Another example is Bi₂Te₃, with a band gap of 0.15 eV.

PbBi₂Nb₂O₉ (E_g = 2.88 eV) is a semiconductor.

Sb0.4Bi0.6SeI exhibits a band gap of approximately 1.34 eV.

The conduction band of AgPbBiSe₃ lies around 0.48 eV above its valence band.

What is the band gap of Bi₂Se₃? It is 0.27 eV.

Li₃Bi is a semiconductor. Its band gap is 0.7 eV.